cesium magnesium chloride (CsMgCl3)
Band-gap energy: 8.5 eV

dimagnesium germanide (Mg2Ge)
Band-gap energy: 0.54 eV

Mg3(VO4)2
Band-gap energy: 3.85 eV

Na4MgSi2Se6
Band-gap energy: 2.85 eV

magnesium metagermanate
Band-gap energy: 5.68 eV

Li2MnO3
Band-gap energy: 2.17 eV

manganese monogermanide
Band-gap energy: 0 eV

Tl2Mn2O7
Band-gap energy: 1.6 eV

manganese thiogallate
Band-gap energy: 3.47 eV

MnC2(SN)2
Band-gap energy: 4.2 eV